The energy gap in BaAl2B2O7 amounts to about 6.19 eV.

Consider ScCuCa0.03O2, which has an energy gap of 3.9 eV.

Tungstia (WO3) is a semiconductor with an energy gap of about 2.7 eV.

Take the energy gap of BaTeH2(OF2)2 to be about 5.9 eV.

How wide is the energy gap in terbium(IV) oxide (TbO2)? It's around 2.0 eV.

It takes around 2.3 eV to lift an electron across the energy gap of uranic oxide.